The band gap of ZnS0.5Te0.5 (2.36 eV) is narrower than that of Mn3As2H26S8N10 (2.46 eV). It takes 2.87 eV to lift an electron across the band gap of La5As2S9Cl3. The band gap of CoC2(SN)2 is about 3.2 eV.